UPdSb
Band gap: 0 eV

UPdIn
Band gap: 0 eV

vanadium(III) oxide chloride (VOCl)
Band gap: 2.0 eV

V3Ge
Band gap: 0 eV

Bi0.5Y0.5VO4
Band gap: 2.7 eV

vanadium metal (V)
Band gap: 0 eV

EuV2BiO8
Band gap: 2.64 eV

nickel orthovanadate (Ni3V2O8)
Band gap: 2.29 eV

PrV2Al20
Band gap: 0 eV

V2Zn3O8
Band gap: 2.96 eV